Consider Mg2Ge0.2Si0.8, which has a gap of around 0.79 eV. SrPtGe3 is a metal ($E_g$ = 0 eV). The gap in BaCdGeS4 amounts to 2.58 eV. Ge3Bi2Te6's gap is 0.24 eV.